Tl₂Hg₃Se₄
Energy gap: 1.57 eV

Hg₂TeBr₃
Energy gap: 2.03 eV

PbHg₃Ti₄O₁₂
Energy gap: 2.12 eV

Cs₂HgSn₃Se₈
Energy gap: 1.96 eV

CsHgNCl₂O₃
Energy gap: 3.1 eV

mercury gallium selenide
Energy gap: 1.95 eV

Hg₂Cl₂
Energy gap: 3.5 eV

BaHgSe₂
Energy gap: 1.56 eV

Hg₂GeTe₄
Energy gap: 0.4 eV

Ag₆HgSiSe₆
Energy gap: 1.0 eV